Bandgap
- Be3Al2Si6O18: 8.9 eV
- Be0.6Zn0.4O: 5.01 eV
- Be2SiO4: 8.5 eV
- LaBe13: 0 eV